Laboratory data

[measured] Zn0.97In0.03S (F-43m, film, optical absorption): band gap = 3.5 eV
[measured] BiSbTeSe2 (R-3m, onset of infrared transmittance, 5 K): band gap = 0.26 eV
[measured] SrHfO3 (Pnma, film, spectroscopic ellipsometry): band gap = 6.1 eV
[measured] PdSe2 (Pbca, layered pentagonal, photoconductor spectral response, 300 K): band gap = 0.49 eV
[measured] ZnSe (F-43m, film, photoreflectance): band gap = 2.69 eV
[measured] Ti0.99Gd0.01O2 (I41/amd, nanostructure, UV-vis): band gap = 3.21 eV
[measured] NiO0.96F0.04 (R-3m, film, optical transmission): band gap = 3.51 eV
[measured] Al0.18Ga0.82As (P63mc, photoluminescence peak, 2 K): band gap = 1.67 eV
[measured] Cd0.2945Hg0.7055Te (F-43m, two-photon magnetoabsorption, 7 K): band gap = 0.22 eV
[measured] BiNbO4 (P-1, powder, diffuse reflectance): band gap = 3.36 eV
[measured] ScCuO2 (R-3m, film, optical absorption, 20 K): band gap = 4.35 eV
[measured] NH4V4O10 (C2/m, powder, monoclinic layered, UV-vis diffuse reflectance): band gap = 2.28 eV
[measured] GaCuS2 (I-42d, free-exciton photoluminescence, 10 K): band gap = 2.5 eV
[measured] Mg0.33Zn0.67O (P63mc, wurtzite, optical transmittance, 300 K): band gap = 3.99 eV
[measured] K3AgSn3Se8 (P4/nbm): band gap = 1.8 eV
[measured] InN (P63mc, film, wurtzite, magnetophotoluminescence, 5 K): band gap = 0.66 eV
[measured] Al0.26Ga1.74O3 (R-3c, film, optical transmittance): band gap = 5.38 eV
[measured] Ga4Ge(PbS3)4 (P-421c, optical absorption edge): band gap = 2.28 eV
[measured] Na0.2K0.8AsSe2 (Cc, diffuse reflectance): band gap = 2.07 eV
[measured] Li6PS5Cl (F-43m, powder, UV-vis diffuse reflectance): band gap = 3.88 eV
[measured] SrTiO3 (Pm-3m, perovskite): band gap = 3.27 eV
[measured] Y3GaO6 (Cmc21, powder, UV-visible absorption): band gap = 5.49 eV
[measured] Ba1.724H2.447Cl (P-3m1, diffuse reflectance): band gap = 3.1 eV
[measured] RuSb2 (Pnnm, reflectivity with Kramers-Kronig analysis, along c, 10 K): band gap = 0.26 eV
[measured] YNbO4 (C2/c, powder, monoclinic fergusonite, UV-vis diffuse reflectance): band gap = 4.55 eV
[measured] Ir6In32S21 (P31m, powder, trigonal, polar new structure type, UV-Vis diffuse reflectance, 300 K): band gap = 1.48 eV
[measured] Bi1.06Sb0.94Te3 (R-3m, film, 10.5 nm, tetradymite-type quintuple-layer structure, ARPES at 21.2 eV photon energy, 30 K): band gap = 0.26 eV
[measured] Sb2Te3 (R-3m, film): band gap = 0.15 eV
[measured] AlN (P63mc, film, optical absorption): band gap = 6.2 eV
[measured] ZnTe (P63mc, nanostructure, micro-photoluminescence of single nanowires at room temperature): band gap = 2.3 eV
[measured] Ni0.96Li0.04O (R-3m, film, optical absorption): band gap = 3.74 eV
[measured] Cd0.926Al0.066Te1.008 (P63mc, film, photoreflectance at room temperature): band gap = 1.64 eV